Experimental results

Q: What melting point has been measured for CaI2 (P-3m1)?
A: 1056 K.

Task: give the experimental result for Cu2HgSnSe4 (I-42m).
Answer: melting point 970 K

Task: give the experimental result for Fe2As (P4/nmm).
Answer: melting point 1192 K

Q: What melting point has been measured for U (Im-3m)?
A: 1408 K.

Q: What melting point has been measured for C22H18N2S6 (Pccn)?
A: 525 K.

Task: give the experimental result for CaBr2 (P42/mnm).
Answer: melting point 1015 K

Q: What melting point has been measured for CeIn3 (Pm-3m)?
A: 1453 K.

Task: give the experimental result for Mg3(PO4)2 (P21/c).
Answer: melting point 1626 K

Q: What melting point has been measured for MnSi (P213)?
A: 1549 K.

Task: give the experimental result for C2N2S (Pbca).
Answer: melting point 335 K

Task: give the experimental result for Lu2O3 (Ia-3).
Answer: melting point 2762 K

Task: give the experimental result for Na2SiO3 (Cmc21).
Answer: melting point 1362 K

Task: give the experimental result for RbBr (Fm-3m).
Answer: melting point 955.1 K

Task: give the experimental result for MgO (Fm-3m).
Answer: melting point 3250 K

Q: What melting point has been measured for Eu (Im-3m)?
A: 1099 K.

Q: What melting point has been measured for TmBi (Fm-3m)?
A: 2010 K.

Task: give the experimental result for Na2S5 (Pnma).
Answer: melting point 543 K

Q: What melting point has been measured for RbI (Fm-3m)?
A: 929.1 K.

Task: give the experimental result for SrPb3 (Pm-3m, by differential thermal analysis).
Answer: melting point 950 K

Task: give the experimental result for TiCu (P4/nmm).
Answer: melting point 1257 K

Q: What melting point has been measured for PbS (Fm-3m)?
A: 1386 K.

Task: give the experimental result for V0.89Ta0.11 (Im-3m).
Answer: melting point 2153 K

Q: What melting point has been measured for C4H4O2 (P-1)?
A: 351 K.

Q: What melting point has been measured for La2O3 (Im-3m)?
A: 2592 K.

Q: What melting point has been measured for BaGa4Se7 (Pc)?
A: 1323 K.

Task: give the experimental result for C20H38N4O2Zn (P2/c).
Answer: melting point 335 K

Q: What melting point has been measured for Ce2Zn17 (R-3m)?
A: 1253 K.

Q: What melting point has been measured for LaSF (P4/nmm)?
A: 1713 K.

Q: What melting point has been measured for Cl3OP (Pna21)?
A: 274 K.

Q: What melting point has been measured for Bi2Rh3Se2 (C2/m, polycrystal)?
A: 1179 K.

Task: give the experimental result for CaGa2 (P6/mmm, polycrystal).
Answer: melting point 1262 K

Task: give the experimental result for SnCl2 (Pnma).
Answer: melting point 520.1 K